The band gap is 0.1 eV for YPdBi and 0 eV for CeAlPd.